UCo2Ge2
Band gap: 0 eV

Cs2UCl6
Band gap: 3.17 eV

VAs
Band gap: 0 eV

YbVO4
Band gap: 3.79 eV

V2PO5
Band gap: 0.48 eV

VH0.5
Band gap: 0 eV